Sr₂TiO₄
Band gap: 3.52 eV

Ba0.75Sr1.25ZnWO6
Band gap: 3.58 eV

Sr₃MgSi₂O₈
Band gap: 5.96 eV

SrGe₃
Band gap: 0 eV